| Crystal | E_g (eV) |
|---|---|
| Zn0.07Ga0.93N0.93O0.07 | 2.89 |
| Ca3PbN | 0 |
| Zn2PN3 | 3.7 |
| C22H18NPCuI | 2.3 |
| Ti3N4 | 0.93 |
| ZnGeGaN3 | 3.03 |
| Ni(CN)2 | 2.0 |
| C16H22Br6F2N2Sn | 2.58 |
| Al23O27N5 | 6.2 |
| TaN | 0 |